Values from experiment

CeRhIn5 (P4/mmm, of the Ce moments, by neutron diffraction, on a single crystal, for Ce) was studied experimentally, and its Néel temperature equals 3.8 K. RbFe(MoO4)2 (P-3) was studied experimentally, and its Néel temperature equals 3.8 K. EuIrGe3 (I4mm, of the Eu moments, by magnetic susceptibility, on a single crystal, for Eu) was studied experimentally, and its Néel temperature equals 12.4 K. As measured, NiO6U2 (P321, by magnetic susceptibility and specific heat) is found to have a Néel temperature of 35.3 K.